It takes approximately 1.5 eV to lift an electron across the band gap of Sn₂SbS₂I₃. What is the band gap of germanium diiodide (GeI₂)? It is around 2.59 eV.